What is the forbidden gap of niobium nitride? It has none, as it is a metal.

The accepted value for the forbidden gap of PbFe0.5Nb0.5O3 is about 2.67 eV.

Nb5GaSn2 is a metallic conductor, and has no forbidden gap.

Zr0.75Nb0.25B2 is metallic, so its forbidden gap is 0 eV.